Iron arsenide sulfide (FeAsS) is characterized by an energy gap of approximately 0.78 eV. Yttrium orthoferrite possesses an energy gap of 2.6 eV. Iron monosulfide is a narrow-gap material whose energy gap is about 0.1 eV. Iron disilicide's energy gap is around 0.85 eV. Consider cadmium iron oxide (CdFe2O4), which has an energy gap of 2.3 eV. The energy gap of Fe1.4Ga0.6O3 is 2.46 eV. Copper iron tin sulfide's energy gap is approximately 1.5 eV. The accepted value for the energy gap of Gd2FeSbO7 is 2.15 eV. For Co0.6Zn0.4Fe2O4, Eg = 1.32 eV. FeGeU has an energy gap of 0 eV. It is a metal.